Some typical values of the bandgap are 2.56 eV for LaSO, 3.2 eV for K3Li2Nb5O15, 2.6 eV for In2O3(ZnO)3, 6.2 eV for Si4Al2O2N6, 0 eV for LaO and 2.29 eV for Ni3V2O8.